Band gap
- ZnCr2Se4: 1.28 eV
- Ga2Se0.6Te2.4: 1.2 eV
- Cu2NiSnSe4: 1.1 eV
- Cd4GeSe6: 1.77 eV
- Cu2HgSnSe4: 0.17 eV
- TlSe: 0.74 eV